La3Tl
Band-gap energy: 0 eV

Tl4PbTe3
Band-gap energy: 0.19 eV